Consider Cu3YTe3, which has a band gap of 0.72 eV.

It takes 2.42 eV to lift an electron across the band gap of CoTeO4.

Mo0.91W0.09Te2 exhibits a band gap of 0.98 eV.

Tc3W2 has no band gap: it is a metal.

ScTc2 is a metal ($E_g$ = 0 eV).

The band gap of Tc3Mo is 0 eV, as it is metallic.